Bandgap
- CuTe2Br: 1.2 eV
- CuSbPbS1.5Se1.5: 1.06 eV
- CuAlBr2Cl2: 4.39 eV
- Ba3Sc2Cu2S2O5: 3.27 eV
- Na2CuSbS3: 1.8 eV
- Cu2BaSnSeS3: 1.8 eV
- Sr2InO3CuS: 2.29 eV
- Cu3HoS3: 1.65 eV
- Cu: 0 eV
- KCu4S2Te: 0 eV